Values from experiment

Hg3Te3SO12 (P-1, 291 K) | measured | unit cell 15.48 Å³ per atom